Values from experiment

| composition | band gap [eV], measured |
|---|---|
| LaAlO3 (R-3c, film) | 5.66 |